Values from experiment

composition, source, band gap [eV]
"Al0.32Ga1.68O3 (C2/m, film, XPS)", measured, 5.15
"CuIn5S8 (Fd-3m, photoresponse edge of a surface barrier, 300 K)", measured, 1.28
"MnI2 (P-3m1, film, 1 layer, scanning tunnelling microscopy and spectroscopy)", measured, 4.4
"Sr2MgMoO6 (I4/m, powder, diffuse reflectance)", measured, 2.7
"GaSe (P-6m2, 2H epsilon layered hexagonal, photoconductivity spectroscopy, 300 K)", measured, 1.96
"YNbO4 (C2/c, powder, absorption edge and luminescence excitation)", measured, 4.1
"PbSe (Fm-3m, laser emission, 12 K)", measured, 0.15
"La2TeO6 (P212121, powder, diffuse reflectance)", measured, 4.3
"SrCu2O2 (I41/amd, film, optical transmission)", measured, 3.28
"WO3 (P-1, triclinic delta)", measured, 2.75
InPS4 (I-4), measured, 3.44
"BaZr0.92Fe0.08O3 (Pm-3m, UV-vis diffuse reflectance)", measured, 3.2
"LiInO2 (I41/amd, powder, tetragonal, UV-vis diffuse reflectance)", measured, 4.0
"SrCuSeF (P4/nmm, film, UV-vis-NIR optical transmission)", measured, 2.8
NaAsS2 (P21/c), measured, 2.23
"MoSe2 (P63/mmc, 2H)", measured, 1.09